Cu1.93Zn0.98Si1.03Se4
Forbidden gap: 2.22 eV

palladium diselenide (PdSe₂)
Forbidden gap: 0.4 eV

CuGa0.75In0.25Se2
Forbidden gap: 1.46 eV

HfS1.2Se0.8
Forbidden gap: 1.66 eV

Se0.5Te0.5
Forbidden gap: 0.75 eV

KZrCuSe₃
Forbidden gap: 0.9 eV